Laboratory data

Measurements on NbB2 (P6/mmm, polycrystal, along c, 298 to 1023 K) yield a linear thermal expansion coefficient of 9.2 10⁻⁶/K.
Measurements on Cu2PHO5 (Pnnm, along b, 298 to 748 K) yield a linear thermal expansion coefficient of 12 10⁻⁶/K.
Measurements on Ba3MgTa2O9 (P-3m1, polycrystal, 300 K) yield a linear thermal expansion coefficient of 9 10⁻⁶/K.
By experiment, one obtains for MgO (Fm-3m, powder, 300 K) a linear thermal expansion coefficient of 11 10⁻⁶/K.
By experiment, one obtains for NaF (Fm-3m, 295 K) a linear thermal expansion coefficient of 34 10⁻⁶/K.
Measurements on LaNb0.95As0.05O4 (C2/c, 99% dense, 323 to 706 K) yield a linear thermal expansion coefficient of 15 10⁻⁶/K.
By experiment, one obtains for LiH (Fm-3m, 300 K) a linear thermal expansion coefficient of 36 10⁻⁶/K.
Measurements on C6H14N4O6 (Pnma, along b, 295 K) yield a linear thermal expansion coefficient of 274 10⁻⁶/K.
Measurements on Al2SiO5 (P-1, 293 to 673 K) yield a linear thermal expansion coefficient of 7.8 10⁻⁶/K.
By experiment, one obtains for ZrCr2 (Fd-3m, 298 to 1073 K) a linear thermal expansion coefficient of 10 10⁻⁶/K.
By experiment, one obtains for KF (Fm-3m, 295 K) a linear thermal expansion coefficient of 32 10⁻⁶/K.
Measurements on CaCO3 (Pnma, powder, along c, 298 to 750 K) yield a linear thermal expansion coefficient of 21 10⁻⁶/K.
Measurements on SiC (P63mc, 4-layer polytype, in the basal plane, 300 K) yield a linear thermal expansion coefficient of 2.3 10⁻⁶/K.
By experiment, one obtains for CuZn2InSe4 (F-43m, powder, sphalerite, cation-disordered, 300 K) a linear thermal expansion coefficient of 9 10⁻⁶/K.
By experiment, one obtains for Ti3AlCN (P63/mmc, 99% dense, 298 to 1273 K) a linear thermal expansion coefficient of 7.2 10⁻⁶/K.
By experiment, one obtains for MnB2 (P6/mmm, powder, in the basal plane, 300 K) a linear thermal expansion coefficient of 5.1 10⁻⁶/K.